Cu0.735Ga0.71Ge0.285S2
Band gap: 2.11 eV

CuInS0.8Se1.2
Band gap: 1.09 eV

Cu2CdGeS1.6Se2.4
Band gap: 1.61 eV

CsBaAsS₄
Band gap: 2.91 eV

Ba₃Zr₂S₇
Band gap: 1.28 eV

ScCuS₂
Band gap: 2.05 eV

BaHf0.057Zr0.943S3
Band gap: 1.87 eV

BaCu₂S₂
Band gap: 2.3 eV

Na₂ZnSnS₄
Band gap: 3.1 eV

Zn0.05Cd0.95S
Band gap: 2.48 eV